molybdenum diselenide (MoSe2)
Band gap: 1.1 eV

Pb2Ge(SeO3)4
Band gap: 4.1 eV

Sn4Se3S
Band gap: 0.94 eV

indium(II) selenide (InSe)
Band gap: 1.25 eV